Li2CuMo2O8 is a semiconductor whose band gap is around 1.54 eV. LiPd2Ge is a metallic conductor, and has no band gap.